Table 5. Gap of some solids
Material	Eg (eV)
Bi3Fe	0
NaIn0.9Fe0.1O2	2.8
holmium ferrite (HoFeO3)	2.07
FeAgO2	1.82